| formula | shear modulus [GPa], experimental |
|---|---|
| Si0.949Al0.051O1.984H0.019 (P42/mnm) | 213 |
| NbC0.964 (Fm-3m, 296 K) | 198.7 |
| U3Si2 (P4/mbm, polycrystal, 94% dense, 295 K) | 55.2 |
| K (Im-3m) | 0.9 |
| Co3O4 (Fd-3m, polycrystal, 295 K) | 83.7 |
| SiO2 (C2/c, polycrystal) | 60.2 |
| NaCl (Fm-3m) | 14.6 |
| Cr (Im-3m) | 115 |